Experimental results

[measured] BaTiO3 (Pm-3m): Ferroelectric Curie temperature (cubic paraelectric to tetragonal ferroelectric) with 20% of the Ba in BaTiO3 replaced by Sr, down from 125 °C without Sr: value = 70 °C
[measured] FeNi3 (Pm-3m): Chemical order-disorder temperature of Ni3Fe on heating, from ordered L12 (Pm-3m) to disordered fcc (Fm-3m), reported as nearly equal to or higher than this value; first-order transition with about 10 degrees of hysteresis on cooling: value = 530 °C